Values from experiment

TiNi1.024Sn (F-43m) was studied experimentally, and its unit cell equals a = 5.93 Å. SmFeSb3 (Pbcm, 298 K) was studied experimentally, and its unit cell equals a = 12.549 Å, b = 6.144 Å, c = 12.091 Å, 23.31 Å³ per atom. Cs2Cu2Sb2Se5 (P-1) was studied experimentally, and its unit cell equals 30.42 Å³ per atom. As measured, SmFe4Cu3O12 (Im-3, 300 K) is found to have a unit cell of a = 7.339 Å, 9.88 Å³ per atom.